What is the band gap of KTa0.5Nb0.5O3? It is approximately 3.6 eV. Bi4O7 has a 1.82 eV band gap.